NaCu₅S₃ (E_g = 0.49 eV) is a narrow-gap material.

GeS0.39Se0.61 and HfS₂ have energy gaps of 1.33 and 1.96 eV, respectively.

Ti₂CuS₄ has an energy gap of 0 eV. It is a metal.

Consider Y6Ge2.5S14, which has an energy gap of 1.71 eV.

Cd₂Hg₂Br₂S₂ has an energy gap of about 2.41 eV.